Take the band gap of bismuth disulfide (BiS2) to be approximately 1.1 eV. The valence and conduction bands of Si3(BiO3)4 are separated by 4.35 eV. Bi3SbO7 has a band gap of 2.71 eV. EuFBiS2 is a metal, with no band gap. The valence and conduction bands of MgBi2O6 are separated by 1.8 eV. BeAu is metallic, so its band gap is 0 eV. Be5Ir is a metal (Eg = 0 eV). How wide is the band gap in beryllium selenide? It's 4.2 eV. The band gap in beryllia amounts to 10.6 eV. Eg(CsBe2BO3F2) = 8.23 eV.